Nickel(II) chromite (NiCr₂O₄) has a 1.8 eV band gap. Tin(IV) oxide (SnO₂) (Eg = 3.6 eV) is a wide-gap material. Consider SmInO₃, which has a band gap of 4.12 eV. Ba₃Lu₄O₉ (Eg = 5.64 eV) is an insulator. How wide is the band gap in magnesium dititanate? It's around 3.6 eV. V₅O₉ has a 0.2 eV band gap.